Table 3. Forbidden gap of some solids
Material	E_g (eV)
Nb2Se3	0
NbO2F	3.2
NdCuTeO	2.26
NdVO4 (zircon)	3.72
NdTe2	0.48
Nd2Hf2O7	5.0
B4NdRh4	0
NdMo6Se8	0
CsNdTa2O7	4.4
NdSe	0